The band gap is 0 eV for CrAs, 2.31 eV for Mn2As4H32S16N8, 0.58 eV for Ga0.877In0.123As0.112Sb0.888 and 0.17 eV for As0.72P0.28.